Measured properties

Ti2AlN (P63/mmc, powder): Bulk modulus K0 = -V dP/dV at zero pressure, from the shrinkage of the unit cell on compression up to about 50 GPa (positive: the volume falls as pressure rises; the c axis is more compressible than the a axis; uncertainty 3 GPa) | experimental | value 169 GPa
Gd2Ti2O7 (Fd-3m, powder): Onset pressure, on compression, of the transition from pyrochlore to a disordered cotunnite-like phase with 25% of Gd replaced by Ce (Gd1.5Ce0.5Ti2O7), uncertain by 2 GPa; higher than the 38 GPa quoted for undoped Gd2Ti2O7 | experimental | value 42 GPa
SiO2 (P3121, 873 K): Elastic constant C13 of quartz after heating changes it from the trigonal low form (P3121/P3221) to the hexagonal high form (beta, P6222/P6422), at 600 °C. An absolute value, not a difference; up from a mean measured 13.6 GPa for low quartz at room temperature | experimental | value 32.6 GPa
RuO2 (P42/mnm, powder): Pressure above which compressed rutile RuO2 converts to its cubic high-pressure phase (the phase usually assigned to Pa-3), after first distorting to an orthorhombic structure at about 7 GPa. It is a transition pressure from runs reaching 1473 K, not an enthalpy; rutile is the stable form at ambient pressure | experimental | value 12 GPa
NiPS3 (C2/m, HP-I to HP-II boundary, 5 K): disappearance of antiferromagnetism (two-magnon Raman signal vanishes) | experimental | value 27 GPa
CeSi2Pt (Cmcm): Applied pressure (hydrostatic compression, not biaxial strain) above which the antiferromagnetic transition of CePtSi2 disappears. The Neel temperature falls with pressure from 1.8 K at ambient pressure | experimental | value 1.2 GPa
CdAl2S4 (I-4): Pressure above which the defect chalcopyrite phase transforms to disordered rocksalt on compression | experimental | value 9 GPa
CaKFe4As4 (P4/mmm, tetragonal, hybrid of ThCr2Si2-type structure): first half-collapsed tetragonal transition under hydrostatic pressure | experimental | value 4 GPa
FeSi (P213, powder): Pressure at which B20 FeSi begins to transform to the CsCl-type (B2) phase on compression with laser heating to about 2300 K; uncertainty 2 GPa. At room temperature in helium no transition was seen up to 75 GPa | experimental | value 29 GPa
In2Se3 (P61, powder): Hydrostatic pressure at which gamma-In2Se3 bulk powder begins to transform irreversibly to the layered beta phase (R-3m) on compression at room temperature; the transformation is complete above 3.2 GPa | experimental | value 2.8 GPa
Fe2B (I4/mcm, powder): Volume compression of the tetragonal phase under pressure, given as the zero-pressure bulk modulus K = -V dP/dV (positive: volume shrinks), from a third-order Birch-Murnaghan fit with K' = 2 to diffraction data taken up to about 20 GPa; the authors report a second, orthorhombic phase coexisting above about 6.3 GPa | experimental | value 235 GPa
Al2W (P6422, powder): Zero-pressure bulk modulus K0 = -V dP/dV of CrSi2-type WAl2, from a third-order Birch-Murnaghan fit (K' = 7.7) to the fall of the cell volume under compression to 31.5 GPa; uncertainty 11 GPa | experimental | value 168 GPa
Te (P3121, 295 K): Approximate hydrostatic pressure at which trigonal Te transforms to the metallic Te II structure at room temperature | experimental | value 4 GPa
Lu (P63/mmc, 295 K): Upper pressure limit of the Sm-type (R-3m) phase that hcp Lu forms under compression: pressure at which it gives way to double-hcp at room temperature, on increasing pressure; uncertainty ±5 GPa | experimental | value 45 GPa
Zr (P63/mmc, polycrystal): Hydrostatic pressure at which the hcp (alpha) to omega transition of annealed Zr begins on loading (complete at about 10.9 GPa, not reversed on release; an onset, not the equilibrium pressure) | experimental | value 5.9 GPa
NiSi (Pmmn, powder, 1100 K): Pressure of the triple point of MnP-type, Pmmn and FeSi-type NiSi, at 1100 K; Pmmn NiSi is the stable phase on the high-pressure, low-temperature side, and MnP-type NiSi on the low-pressure side | experimental | value 12.8 GPa
Fe3Sn2 (R-3m, powder, 300 K): Zero-pressure bulk modulus K0 from a third-order Birch-Murnaghan fit to the measured cell volume of rhombohedral Fe3Sn2 under hydrostatic pressure at 300 K (uncertainty 5 GPa, fitted with K0' = 7; the phase lasts to about 22 GPa) | experimental | value 79 GPa
HoVO4 (I41/amd, powder, zircon, 300 K): zircon to scheelite, onset, quasi-hydrostatic | experimental | value 8.2 GPa
FeSe (Cmme, powder, 16 K): Approximate pressure at which the layered orthorhombic phase starts to transform to the denser, octahedrally coordinated NiAs-derived phase on compression at 16 K | experimental | value 9 GPa
Si3N4 (P63/m, powder): Approximate pressure at which beta-Si3N4 (P63/m) transforms reversibly to delta-Si3N4 on compression at room temperature | experimental | value 41 GPa
GeTe (R3m, powder, rhombohedral to NaCl-type, 300 K): GeTe-I (rhombohedral) to GeTe-II (NaCl-type), on compression | experimental | value 3 GPa
RbC8 (Fddd): Applied pressure at which an anomaly appears in the electrical resistivity of RbC8 | experimental | value 2 GPa
CaMn2Bi2 (P-3m1, trigonal to monoclinic, 300 K): P-3m1 to P21/m on compression, resistivity drop | experimental | value 2.35 GPa
La2Zr2O7 (Fd-3m, powder): Pressure at which the transition from cubic pyrochlore to the cotunnite-like phase (Pnma) is complete on compression at room temperature, from the loss of the pyrochlore's strongest Raman band | experimental | value 41.8 GPa